The forbidden gap is 2.2 eV for K3Sm(AsS4)2, 0.31 eV for PbTe0.6Se0.35S0.05, 2.57 eV for SrTmCuS3, 1.6 eV for nickel phosphorus trisulfide, 2.8 eV for discandium trisulfide, 3.42 eV for zinc aluminum sulfide, 2.34 eV for Eu2MnGe2S6O, 3.2 eV for CdAlInS4, 3.26 eV for Hg3Bi2S2Cl8 and 3.29 eV for Na2Ga2GeS6.